Reported measurements

compound, source, unit cell
Ho2Te4O11 (C2/c), experimental, 14.39 Å³ per atom
"Ba2YReO6 (Fm-3m, powder, 18 K)", experimental, a = 8.36 Å
"Nd3InN (Pm-3m, powder)", experimental, a = 4.98 Å
"H4C3SN2 (Pbca, 100 K)", experimental, "a = 5.817 Å, b = 15.3 Å, c = 9.555 Å, 10.63 Å³ per atom"
Ca2SiCl2O3 (I4), experimental, "a = 10.698 Å, c = 9.345 Å, 16.71 Å³ per atom"
"Ti0.2Nb1.8CS (P63/mmc, 300 K)", experimental, a = 3.288 Å
Ce15B8N25 (R-3c), experimental, "a = 14.5 Å, c = 21.155 Å, 13.38 Å³ per atom"
Bi2S3 (Pnma), experimental, "a = 11.269 Å, b = 3.972 Å, c = 11.129 Å, 24.91 Å³ per atom"
"CuRh2Se1.2Te2.8 (P-3m1, layered trigonal, Cu between layers, 300 K)", experimental, a = 3.831 Å
"ZrNiSn (F-43m, powder)", experimental, a = 6.108 Å
SrCrSi4O10 (P4/ncc), experimental, "a = 7.456 Å, c = 15.541 Å, 13.50 Å³ per atom"
"Y5Mg5Al12Fe4Si6 (P4/mmm, 296 K)", experimental, "a = 11.703 Å, c = 4.074 Å, 17.44 Å³ per atom"
"In7H10C2Se12N3 (P21, 293 K)", experimental, 21.49 Å³ per atom
Gd2Zn17 (R-3m), experimental, "a = 8.996 Å, c = 13.169 Å, 16.19 Å³ per atom"
"Ce3NbO7 (Pnma, powder)", experimental, "a = 7.712 Å, b = 11.041 Å, c = 7.551 Å"
"Ni0.94Fe0.06O (Fm-3m, film)", experimental, a = 4.171 Å
"C6H9O4N (P21/c, 100 K)", experimental, 9.36 Å³ per atom
"C5H9P2O6NS (P-1, 193 K)", experimental, 9.87 Å³ per atom
Ho2Te4O11 (C2/c), experimental, 14.31 Å³ per atom
"Li3Bi (Fm-3m, powder)", experimental, a = 6.706 Å
SnHg7P4Br6 (P213), experimental, "a = 12.49 Å, 27.06 Å³ per atom"
RbAgO (I-4m2), experimental, "a = 10.086 Å, c = 5.792 Å, 24.55 Å³ per atom"
PRh2 (Fm-3m), experimental, "a = 5.498 Å, 13.85 Å³ per atom"
Ba6NaNdSi4O16 (Pmc21), experimental, "a = 5.737 Å, b = 7.396 Å, c = 19.874 Å, 15.06 Å³ per atom"
"LuAl3 (Pm-3m, powder)", experimental, a = 4.191 Å
"ZnWO4 (P2/c, 293 K)", experimental, 11.07 Å³ per atom
"C11H8N (P-1, 173 K)", experimental, 10.49 Å³ per atom
Tb3GaO6 (Cmc21), experimental, "a = 8.934 Å, b = 11.215 Å, c = 5.445 Å, 13.64 Å³ per atom"
"Li2In2SiSe6 (Cc, 296 K)", experimental, "a = 12.621 Å, b = 7.379 Å, c = 12.58 Å"
BaGe2P2 (P42mc), experimental, "a = 7.618 Å, c = 8.5 Å, 24.66 Å³ per atom"
"YFe3Co3Ge6 (Cmcm, 295 K)", experimental, "a = 7.98 Å, b = 17.676 Å, c = 5.108 Å"
"Li9Al4 (C2/m, 298 K)", experimental, "a = 18.916 Å, b = 4.504 Å, c = 5.425 Å"